Mn2Au has a band gap of 0 eV. It is a metal.

The conduction band of MnSe lies 2.5 eV above its valence band.

What is the band gap of La2MnNiO6? It is about 1.4 eV.

Take the band gap of BiMnO3 to be approximately 0.9 eV.

Mn2P is a metal ($E_g$ = 0 eV).

MnGa4 is a metal, with no band gap.

It takes approximately 1.8 eV to lift an electron across the band gap of Sr2Ti0.6Mn0.4O4.

Going from Mn15Si26 to MnCu2GeSe4, the band gap rises from 0.7 eV to 1.48 eV.

What is the band gap of Mn2Al3? It has none, as it is a metal.